Another example is Cs2NaVCl6, with a band gap of 2.64 eV. V3Si is a metal, with no band gap. CeVO4 is characterized by a band gap of around 1.8 eV. V3Ni is a metal (Eg = 0 eV).